Table 9. Band-gap energy of some solids
Material	Eg (eV)
CaFeOS	1.43
BaLa₂ZnO₅	4.7
Gd₃Al₅O₁₂	5.87
Tl₂O₃	1.4
Bi₄B₂O₉	3.02
CaO	7.0
Cu₃V₂O₈	2.0
LaFePO	0
InBO₃	5.3
RbAu(IO₃)₄	2.5